Cs2Ag2SnS4 has a 2.72 eV band gap.

What is the band gap of Ag8SnSe6? It is 0.82 eV.

The accepted value for the band gap of In2Cu0.9AgTe4 is 0.89 eV.

LaAgSb2 has no band gap: it is a metal.